Band-gap energy
- manganese phosphorus triselenide (MnPSe₃): 2.27 eV
- Tl0.9In0.9Sn0.1Se2: 1.66 eV
- AgGaSiSe₄: 2.63 eV
- copper cadmium germanium selenide (Cu₂CdGeSe₄): 1.2 eV
- CuIn2Se3.5: 1.22 eV
- In2FeS3.6Se0.4: 1.33 eV
- Cs₂SnAs₂Se₉: 1.45 eV
- Na₂MnGe₂Se₆: 1.93 eV
- Tl₂Mo₆Se₆: 0 eV
- copper germanium selenide (Cu₂GeSe₃): 0.78 eV